| Crystal | $E_g$ (eV) |
|---|---|
| Cd₂P₂Se₆ | 2.28 |
| Cu1.93Zn0.98Si1.03Se4 | 2.22 |